Li₂PdO₃
Band gap: 2.29 eV

Pd₄Se
Band gap: 0 eV

UPd₂Ga
Band gap: 0 eV

cesium hexabromopalladate(IV) (Cs₂PdBr₆)
Band gap: 1.6 eV

La₇Pd₃
Band gap: 0 eV

PdSn₂
Band gap: 0 eV